The bandgap in CsLa2Ti2NbO10 amounts to around 3.85 eV.

LiNb3O8 has a 3.71 eV bandgap.

The accepted value for the bandgap of Ag2Nb4O11 is around 3.1 eV.

Take the bandgap of Hg2Nb2O7 to be around 1.8 eV.

The bandgap of Na0.5Bi2.5Nb2O9 is 3.46 eV.

For Nb4Sn, the bandgap is zero.

KTiNbO5 has a bandgap of 3.6 eV.

What is the bandgap of NbRh? It has none, as it is a metal.

Nb3Se4 is a metal ($E_g$ = 0 eV).

NbMg2 has no bandgap: it is a metal.